Measured properties

| composition | value [GPa], measured |
|---|---|
| Al2SiO5 (Pnnm): Zero-pressure axial modulus of andalusite's a axis (7.793 A, Pnnm) under hydrostatic pressure up to 9.8 GPa, from a Birch-Murnaghan fit to a cubed, so that the linear compressibility -dln(a)/dP is 1/(3 x this value) | 99.6 |
| Fe (Im-3m, 300 K): Elastic constant C44 of iron after the change from bcc to hcp (epsilon), under 33 GPa of pressure at 300 K; the value for the hcp phase itself, not a difference | 171 |